K0.8Fe1.6Se2
Gap: 0.5 eV

FeNbO₄
Gap: 2.05 eV